Measured properties

Measurements on Fe2Mo3O8 (P63mc, powder, hexagonal polar, for Fe, 1.7 K) yield an ordered moment of 4.61 μB. By experiment, one obtains for Ba3LaRu2O9 (P63/mmc, 6-layer polytype, powder, for Ru, 1.6 K) an ordered moment of 1.4 μB.